ZnMn2O4 is a semiconductor whose band gap is 1.7 eV. Take the band gap of Na2ZnGe2S6 to be approximately 3.25 eV. BaZn2As2 is a narrow-gap material with a band gap of 0.23 eV. The accepted value for the band gap of SrZn2P2 is 1.7 eV.